The accepted value for the gap of LiMgBi is around 0.4 eV.

Eu(MgBi)2 has a gap of 0.3 eV.

What is the gap of trimagnesium diphosphide (Mg3P2)? It is approximately 1.6 eV.

Mg3Sb1.5Bi0.5 (E_g = 0.28 eV) is a narrow-gap material.

Cesium magnesium trichloride (CsMgCl3)'s gap is 8.5 eV.

AgMg is a metallic conductor, and has no gap.

Consider Li2Mg2Ge2S6, which has a gap of 3.18 eV.

With a gap of approximately 3.44 eV, Ca0.98Mg0.02TiO3 is a wide-gap material.

Ba1.9Eu0.1MgSi2O7 is an insulator with a gap of 6.89 eV.

The conduction band of Cu2MgSn3S8 lies around 1.65 eV above its valence band.